How wide is the band gap in LuFe2O4? It's around 0.5 eV.

Sr3Al2O6 has a wider band gap (6.3 eV) than Bi2GaNbO7 (2.75 eV).

The band gap in YbAlO3 amounts to 5.0 eV.